Laboratory data

formula, source, unit cell
BaSn2S3 (P21/m), measured, 26.70 Å³ per atom
Rb2PbCl6 (Fm-3m), measured, "a = 10.198 Å, 29.46 Å³ per atom"
KEu2Si4O10F (P21/c), measured, 14.60 Å³ per atom
"C10H4F3NO2S (P21/c, 120 K)", measured, 11.35 Å³ per atom
Cd0.32Mg0.68Te (F-43m), measured, a = 6.45 Å
"LaAgAs2 (P4/nmm, powder)", measured, "a = 4.111 Å, c = 10.63 Å"
MgCrF6 (R-3), measured, c = 13.143 Å
Cu3NbS3.6Se0.4 (P-43m), measured, a = 5.52 Å
"H6RhC6N2ClO2 (C2/c, 180 K)", measured, 12.72 Å³ per atom
"K3ErSi3H2O10 (Pnma, 293 K)", measured, "a = 13.153 Å, b = 13.523 Å, c = 5.868 Å, 13.73 Å³ per atom"
"AgH8C4N4 (P212121, 173 K)", measured, "a = 6.914 Å, b = 9.348 Å, c = 11.029 Å, 10.48 Å³ per atom"
Hf0.8Zr0.2C0.87 (Fm-3m), measured, a = 4.651 Å